Re₃Si₅Y₂
Band gap: 0 eV

yttrium orthovanadate
Band gap: 3.7 eV

YNMO
Band gap: 1.68 eV

Y₃Pt₄Ge₁₃
Band gap: 0 eV

CsHgYSe₃
Band gap: 2.54 eV

Ge₅Ir₃Y₂
Band gap: 0 eV

Cs₂NaYI₆
Band gap: 3.65 eV

Y₃Co
Band gap: 0 eV

yttrium monophosphide
Band gap: 1.0 eV

Al₂Y
Band gap: 0 eV